How wide is the band gap in diyttrium trichloride (Y2Cl3)? It's 1.14 eV.

The conduction band of Y2InSbO7 lies about 2.62 eV above its valence band.